Band gap
- CePd5Al2: 0 eV
- Nb2AlC: 0 eV
- Al2CdSe4: 2.95 eV
- Ca12Al14O33: 7.0 eV
- Al2Ru: 0.3 eV
- Si2Al4O4N4: 5.0 eV
- Al2La: 0 eV
- ThNi2Al3: 0 eV
- Fe3Al: 0 eV
- (Al0.11Ga0.89)2O3: 4.88 eV